Measured properties

- InTe (I4/mcm, powder): Slope dc/dx of the tetragonal lattice constant c (chain axis) with Ga fraction x in In1-xGaxTe, from a linear fit over x = 0 to 0.4 (intercept 7.1482 A); negative means c shrinks as Ga replaces In: value (experimental) -0.656 A per unit x